Some typical values of the band gap are 0 eV for YMg2Cu9 and 1.54 eV for Li2CuMo2O8.